For NbO2F, Eg = 3.2 eV.

For Bi7O5F11, the band gap is 4.05 eV.

RbF is characterized by a band gap of 10.3 eV.

Ba5(BO3)3F has a 5.3 eV band gap.

The accepted value for the band gap of C20H6F12N2S2 is about 2.91 eV.

Take the band gap of Ba2SnSe3F2 to be approximately 2.49 eV.